Cs₂UCl₆'s gap is 3.17 eV.

CrOCl possesses a gap of 2.8 eV.